ThTc2 is metallic, so its energy gap is 0 eV. What is the energy gap of Be22Tc? It has none, as it is a metal. Tc3Mo has no energy gap: it is a metal. Tc is a metal, with no energy gap. Consider TbMn2O5, which has an energy gap of about 1.4 eV. For PbTb2Te4, the energy gap is 0.49 eV.